BeAl2O4's bandgap is 9.0 eV.

For BaSe, Eg = 3.7 eV.

Eg(Ag2BaSnS4) = 1.88 eV.

The accepted value for the bandgap of BaBrI is 5.58 eV.